{"formula": "ZnCr1.88Ta0.12Se4 (Fd-3m, doped, cubic normal spinel)", "source": "measured", "unit cell": "a = 10.51 Å"}
{"formula": "Ba3YRu2O9 (P63/mmc, 6-layer polytype, powder, 2 K)", "source": "measured", "unit cell": "c = 14.48 Å"}
{"formula": "Cs8Ta6O19 (I4/m)", "source": "measured", "unit cell": "a = 9.86 Å, c = 14.03 Å, 20.7 Å³ per atom"}
{"formula": "Ag2CoInF7 (Imma, powder)", "source": "measured", "unit cell": "a = 7.54 Å, b = 10.72 Å, c = 7.85 Å"}
{"formula": "Nd4Co3O10 (P21/c)", "source": "measured", "unit cell": "11.7 Å³ per atom"}
{"formula": "Sb2H5C2SO6 (P21/c, 273 K)", "source": "measured", "unit cell": "11.5 Å³ per atom"}
{"formula": "LaPd3 (Pm-3m)", "source": "measured", "unit cell": "a = 4.22 Å, 18.9 Å³ per atom"}
{"formula": "ZrH6C4N2Cl4 (P21/c)", "source": "measured", "unit cell": "16.5 Å³ per atom"}
{"formula": "Ca0.75Pr0.25MnO3 (Pnma)", "source": "measured", "unit cell": "a = 5.33 Å, c = 5.33 Å"}
{"formula": "PuPd5Al2 (I4/mmm)", "source": "measured", "unit cell": "c = 14.84 Å"}
{"formula": "NaC10NF14 (P-1, 100 K)", "source": "measured", "unit cell": "11.8 Å³ per atom"}
{"formula": "VCrMoO7 (P-1, 153 K)", "source": "measured", "unit cell": "13.9 Å³ per atom"}